Bi₃Sr
Band gap: 0 eV

KBiP₂S₆
Band gap: 2.3 eV

La₄Bi₃
Band gap: 0 eV

BaFMgBi
Band gap: 0.9 eV

Ba3Sn0.87Bi2.13Se8
Band gap: 0.79 eV

Cs₃Bi₂Cl₉
Band gap: 3.28 eV